Table 7. Bandgap of some solids
Material	$E_g$ (eV)
Cu2GeS2.4Se0.6	1.57
Ba2As2S5	2.02